Ba2Bi3 has no energy gap: it is a metal. Ba(CuSe)2's energy gap is 1.63 eV. The energy gap of BaHgSe2 is 1.56 eV. BaCu2S2 exhibits an energy gap of approximately 2.3 eV. The energy gap of Ba3Sc2Cu2S2O5 is 3.27 eV. For BaTi(PO4)2, the energy gap is 3.8 eV. How wide is the energy gap in Ba0.42Sr0.58Si2? It's 1.17 eV. With an energy gap of approximately 0.15 eV, BaIrO3 is a narrow-gap material. CsBaAsS4 is known to have an energy gap of approximately 2.91 eV. BaCdGeSe4's energy gap is around 1.77 eV.